With a gap of 3.61 eV, Li2In2SiS6 is a wide-gap material. Li is metallic, so its gap is 0 eV. The gap of Li2B4O7 is approximately 10.1 eV. Take the gap of Li2MnSnSe4 to be 2.03 eV. LiMgBi's gap is 0.4 eV. The gap of Li2TeS3 is 1.95 eV. Li2PbGeS4's gap is 2.41 eV. The valence and conduction bands of Li2O are separated by about 8.0 eV. The valence and conduction bands of Li2CO3 are separated by 7.5 eV. The conduction band of LiIO3 lies 4.37 eV above its valence band.